- SmMgGa (P-62m): unit cell (measured) c = 4.475 Å
- Hf3As (C2/c): unit cell (measured) 19.83 Å³ per atom
- ThFe2SiC (Cmcm): unit cell (measured) b = 10.806 Å
- Ca4Zn2Cu3P5 (P63/mmc): unit cell (measured) a = 4.041 Å, c = 37.06 Å, 18.72 Å³ per atom